LaOMnAs (Eg = 1.07 eV) is a semiconductor.

Take the gap of Lu0.5Ho0.5VO4 to be 3.68 eV.

LaCuOTe is a semiconductor with a gap of 2.31 eV.

Ba₂Ti₂Fe₂As₄O is a metallic conductor, and has no gap.

Bi₄BrI₃O₄ exhibits a gap of 1.78 eV.

Cd(SbO₃)₂ is a wide-gap material whose gap is around 3.48 eV.